LiIO3 (E_g = 4.37 eV) is a wide-gap material.

BaBi4Ti4O15 and Cd3Se3O10 have band gaps of 3.3 and 4.39 eV, respectively.

BiCuSeO (E_g = 0.8 eV) is a semiconductor.

Bi2CrO6's band gap is about 2.05 eV.

It takes around 3.44 eV to lift an electron across the band gap of Ca0.98Mg0.02TiO3.